Measured properties

C7H2F3N2 (P-1, 100 K) by measurement -> unit cell 11.05 Å³ per atom
Sc2Mo3Si4 (Pnma, 295 K) by measurement -> unit cell a = 6.518 Å, b = 12.614 Å, c = 6.763 Å